Another example is BC₂N, with a band gap of 2.0 eV. The band gap of FeB is 0 eV, as it is metallic. Another example is BaBiBS₄, with a band gap of approximately 2.34 eV. Ba₂Ca(BO₂)₆ is known to have a band gap of 6.97 eV. LuNi₂B₂C has no band gap: it is a metal. Mg₁₀Ir₁₉B₁₆ has no band gap: it is a metal. What is the band gap of Mn₅SiB₂? It has none, as it is a metal. UB₂ is a metallic conductor, and has no band gap. MgB₇ is a semiconductor. Its band gap is approximately 1.9 eV. Ga0.995B0.005Se is a semiconductor with a band gap of 1.96 eV.